Band gap
- Mn(BiTe2)2: 0.17 eV
- TeY: 0 eV
- Zn0.1Cd0.9Te0.1S0.9: 2.16 eV
- La2Te3: 1.4 eV
- Bi2Te1.6S1.4: 0.2 eV
- Ba3Ge2O4Te3: 2.08 eV
- Li2TeS3: 1.95 eV
- Pt3Te4: 0 eV
- ZrGeTe: 0 eV
- LaTe3: 0 eV